Some typical values of the bandgap are 2.91 eV for Ba4Ge3S9Cl2 and 2.34 eV for GdBi2ClO4.